Some typical values of the bandgap are 1.0 eV for YTiO₃, 3.8 eV for Ba₂YNbO₆, 5.75 eV for ThO₂, 7.5 eV for Li₂CO₃, 3.55 eV for Ca₃V₂O₈, 3.57 eV for KTaO₃ (perovskite), 1.91 eV for KV₃O₈, 7.8 eV for MgO, 1.7 eV for Ca₂CuO₃ and 2.8 eV for LaOCuSe.